| Crystal | Band-gap energy (eV) |
|---|---|
| V₂PbO₆ | 2.6 |
| VC0.5 | 0 |
| MnV₂O₆ | 1.31 |
| V | 0 |
| Sr₂V₂O₇ | 2.97 |
| Pb₂V₂Se₂O₁₁ | 2.39 |